Bi2Zr2O7 is a semiconductor with a band gap of 2.27 eV. The band gap of BiCuSO is about 1.07 eV. Cs3Bi2Br4.44I4.56 is a semiconductor with a band gap of around 2.13 eV. Bi2O2NCN is characterized by a band gap of 1.8 eV. For GdFe2BiO6, the band gap is 1.8 eV. Bi1.5Sb0.5Te1.7Se1.3 possesses a band gap of 0.24 eV. The band gap in Cs3Bi amounts to 0.5 eV. Consider Na0.5Bi2.5Nb2O9, which has a band gap of approximately 3.46 eV. Consider BiBr0.5I0.5, which has a band gap of 0.1 eV. CuBiSeCl2 has a 1.33 eV band gap.